With a bandgap of around 2.46 eV, Fe1.4Ga0.6O3 is a semiconductor. It takes 3.9 eV to lift an electron across the bandgap of KPb2C2O6F. LiNb0.11Ta0.89O3 has a bandgap of 4.01 eV. The bandgap of Bi5O7I is 2.59 eV. The bandgap of silver metagermanate (1.8 eV) is narrower than that of copper tungstate (2.3 eV). The accepted value for the bandgap of NaEr(MoO4)2 is approximately 3.69 eV. The bandgap of trivanadium pentoxide (V3O5) (0.62 eV) is narrower than that of Sr2TiO3F2 (3.36 eV). Cadmium orthogermanate has a 3.15 eV bandgap.